FeGe2 (I4/mcm): Experimental bulk modulus B = -V dP/dV, the inverse of the fractional volume decrease per unit of hydrostatic pressure; positive means the cell volume shrinks on compression | lab-measured | value 1.5 Mbar